Laboratory data

Cd0.975Ni0.025S (P63mc, film, optical absorption) | experimental | band gap 2.4 eV
WS2 (P63/mmc, scanning tunnelling spectroscopy) | experimental | band gap 1.5 eV
GaAs0.66P0.34 (F-43m) | experimental | band gap 1.8 eV
ThO2 (Fm-3m, at an unstated temperature, on a single crystal and a film) | experimental | band gap 5.9 eV
HfS2 (P-3m1, transmittance and thermoreflectance, 300 K) | experimental | band gap 2.0 eV
CdTe (F-43m, film, optical absorption) | experimental | band gap 1.5 eV
GaN0.999982C0.000018 (F-43m, film, photoluminescence excitation edge, 10 K) | experimental | band gap 3.3 eV
La2O3 (P-3m1, optical absorption edge (Prokofiev 1996)) | experimental | band gap 5.4 eV
BaLi2GeSe4 (I-42m, powder) | experimental | band gap 2.4 eV
ZnSb (Pbca, orthorhombic Pbca) | experimental | band gap 0.5 eV
CH3NH3SnI3 (Pm-3m, film, UV-vis absorption) | experimental | band gap 1.2 eV
RbSmGeSe4 (P212121) | experimental | band gap 2.2 eV
ZrO2 (P21/c) | experimental | band gap 5.3 eV
Sb2WO6 (P-1, nanostructure, UV-vis absorption edge of a suspension) | experimental | band gap 2.4 eV
In0.07Ga0.93As (F-43m, photoreflectance, 0 K) | experimental | band gap 1.4 eV
EuCu3Fe4O12 (Im-3, ceramic, A-site ordered quadruple perovskite, low-temperature antiferromagnetic insulator, infrared reflectivity) | experimental | band gap 0.1 eV
CoBr2 (P-3m1, film, 1 layer, scanning tunnelling spectroscopy) | experimental | band gap 3.0 eV
LaCl3 (P63/m) | experimental | band gap 7.0 eV
Sb2S3 (Pnma, orthorhombic stibnite, optical absorption) | experimental | band gap 1.7 eV
B0.003Ga0.997As (F-43m, photoreflectance, 295 K) | experimental | band gap 1.4 eV
Ga2O3 (C2/m, film, monoclinic beta, optical absorption) | experimental | band gap 4.8 eV
Sm2Te3 (Pnma) | experimental | band gap 0.7 eV
Ge0.25Sn0.75S (Pnma, nanostructure, diffuse reflectance) | experimental | band gap 1.3 eV
GaN (F-43m, film, 600 nm, spectroscopic ellipsometry) | experimental | band gap 3.2 eV
Li2W2O7 (P-1, powder, UV-Vis diffuse reflectance) | experimental | band gap 4.0 eV
Sb2S3 (Pnma, film, UV-Vis absorption) | experimental | band gap 1.9 eV
Cu2BaSnS4 (P31, film, trigonal P31, optical transmission with Elliott fit, 300 K) | experimental | band gap 2.1 eV
Cs2SnGeBr6 (Pm-3m, diffuse reflectance) | experimental | band gap 1.9 eV
MoSe2 (P63/mmc, monolayer, localized electric force microscopy, 300 K) | experimental | band gap 2.2 eV
Na2Te3Mo3O16 (C2) | experimental | band gap 3.0 eV
Bi4O5I2 (P21, nanostructure, monoclinic, UV-Vis absorption spectroscopy) | experimental | band gap 2.3 eV
Sb2Te3 (R-3m, surface, layered quintuple-layer structure, scanning tunneling spectroscopy) | experimental | band gap 0.2 eV